The conduction band of Gd1.05Sc0.95Se3 lies 1.2 eV above its valence band.

The bandgap of RhSe2 (0.6 eV) is narrower than that of Ag2In2GeSe6 (1.55 eV).

For Sn4Se3S, $E_g$ = 0.94 eV.